Measured properties

## RuGe (P213, ceramic, B20 cubic, electrical resistivity)
Measured results
band gap: 0.1 eV

## Hg0.83Cd0.17Te (F-43m, far-infrared magneto-transmission, 1.8 K)
Measured results
band gap: 0.004 eV

## Ga6Te10Pb (P3121, optical)
Measured results
band gap: 1.4 eV

## Cd0.6Zn0.4Se (P63mc, hexagonal wurtzite, optical transmission, 300 K)
Measured results
band gap: 2.2 eV

## GaS (P63/mmc, beta polytype, hexagonal, photomodulated reflectance, 300 K)
Measured results
band gap: 2.5 eV

## HfSe2 (P-3m1, scanning tunnelling spectroscopy, 295 K)
Measured results
band gap: 1.0 eV

## CsMgCl3 (P63/mmc)
Measured results
band gap: 8.5 eV

## Rb2Sn4S9 (P212121, powder, UV-visible absorption edge)
Measured results
band gap: 2.6 eV